formula, source, unit cell
InH10N2Cl5O (Pnma), lab-measured, "a = 13.953 Å, b = 10.086 Å, c = 7.152 Å, 13.24 Å³ per atom"
EuAg4Sb2 (R-3m), lab-measured, a = 4.724 Å